When C6H18PON3 (P21/m, 163 K) is measured, the unit cell is 8.64 Å³ per atom.
Researchers measured Nb2P0.5As0.5C (P63/mmc, 293 K) and found that its unit cell is a = 3.307 Å, c = 11.776 Å.
When C6H6 (Pbca, 150 K) is measured, the unit cell is a = 6.914 Å, b = 7.476 Å, c = 9.563 Å.
Researchers measured K5Hg7 (Pbcm) and found that its unit cell is a = 10.06 Å, b = 19.45 Å, c = 8.34 Å, 34.00 Å³ per atom.
Researchers measured KCON4H (P21/c, 298 K) and found that its unit cell is 13.24 Å³ per atom.
When Cu3P (P63cm) is measured, the unit cell is a = 6.959 Å, c = 7.143 Å, 12.48 Å³ per atom.
When Y3Ag2Al7 (R-3m, polycrystal) is measured, the unit cell is a = 5.543 Å, c = 26.256 Å.
When La3ZrSb5 (P63/mcm, 295 K) is measured, the unit cell is c = 6.359 Å.